Measured properties

Experiments find that K0.94Ca0.02Na0.01Cu2.03Zn0.02Fe0.01S2.05O10H2.59 (C2/m, 293 K) has a unit cell of a = 8.935 Å, b = 6.252 Å, c = 7.602 Å.